PuPt2 is a metal (Eg = 0 eV). PuB2C is a metal (Eg = 0 eV). PuAl2 is a metal, with no band gap. Pu has a band gap of 0 eV. It is a metal. The band gap of Bi2Pt is 0 eV, as it is metallic. Tl2Pt3 is a metal (Eg = 0 eV).